Values from experiment

Si (Fd-3m, 295 K): piezoresistance coefficient π12 (relative change of the resistivity along [100] per unit of tensile stress along [010]; positive means that it rises) of lightly doped p-type silicon, at room temperature | experimental | value -1.1 × 10⁻¹¹ per Pa
Si (Fd-3m, 295 K): piezoresistance coefficient π11 (relative change of the resistivity along [100] per unit of tensile stress along [100]; positive means that it rises) of lightly doped p-type silicon, at room temperature | experimental | value 6.6 × 10⁻¹¹ per Pa